Laboratory data

SiO2 (P3121): Photoelastic coefficient p12 of alpha-quartz: change of the inverse optical (electronic) permittivity along x per unit tensile strain along y, both in the basal plane, other strains zero. Positive means tension lowers the permittivity. Biaxial (0001) strain acts on the in-plane component through p11 + p12 by measurement -> value 0.27 dimensionless (per unit strain)
SiO2 (P3121): Photoelastic coefficient p33 of alpha-quartz: change of the inverse optical (electronic) permittivity along c per unit tensile strain along c, other strains zero. Positive means tension along c lowers the permittivity. Under biaxial (0001) strain it enters only through the relaxation of c by measurement -> value 0.1 dimensionless (per unit strain)